As3Pd5
Band gap: 0 eV

Pb19As26S58
Band gap: 1.59 eV